Experiments find that LiAlO2 (P41212, for ⁷Li, by nuclear magnetic resonance, on a single crystal, for Li) has a quadrupole coupling of 0.115 MHz.
Experiment gives Li3VO4 (Pmn21, for ⁵¹V, at room temperature, by nuclear magnetic resonance, on a single crystal, for V) a quadrupole coupling of 1.44 MHz.
Experiments find that La(OH)3 (P63/m, for ¹³⁹La, by nuclear magnetic resonance, on a powder, for La) has a quadrupole coupling of 22 MHz.
Experiments find that LiNbO3 (R3c, for ⁷Li, for Li) has a quadrupole coupling of 0.0552 MHz.
Experiments find that Mg (P63/mmc, for ²⁵Mg, at 4.2 K, by nuclear magnetic resonance, on a polycrystal, for Mg) has a quadrupole coupling of 0.324 MHz.
Experiments find that PbMoO4 (I41/a, for ⁹⁵Mo, for Mo) has a quadrupole coupling of 2.03 MHz.
Experiments find that TiB2 (P6/mmm, for ⁴⁹Ti, at room temperature, by nuclear magnetic resonance, for Ti) has a quadrupole coupling of 12.34 MHz.
Experiment gives In (I4/mmm, for ¹¹⁵In, at 4.2 K, by nuclear quadrupole resonance, on a polycrystal, for In) a quadrupole coupling of 45.24 MHz.
Experiments find that Al2SiO5 (Pnnm, for ²⁷Al, the larger of two sites' couplings, by nuclear magnetic resonance, on a single crystal, for Al) has a quadrupole coupling of 15.261 MHz.
Experiment gives Ag2CrO4 (Pnma, for ⁵³Cr, at 295 K, by nuclear magnetic resonance, for Cr) a quadrupole coupling of 4.1 MHz.
Experiment gives InI (Cmcm, for ¹¹⁵In, at room temperature, by solid-state NMR, on a powder, for In) a quadrupole coupling of 44 MHz.
Experiment gives CaCrO4 (I41/amd, for ⁵³Cr, at 295 K, by nuclear magnetic resonance, for Cr) a quadrupole coupling of 4.55 MHz.
Experiment gives Mg2SiO4 (Pnma, for ²⁵Mg, the larger of two sites' couplings, by nuclear magnetic resonance, on a single crystal, for Mg) a quadrupole coupling of 4.996 MHz.
Experiment gives SrMoO4 (I41/a, for ⁸⁷Sr, by nuclear magnetic resonance, on a powder, for Sr) a quadrupole coupling of 22.8 MHz.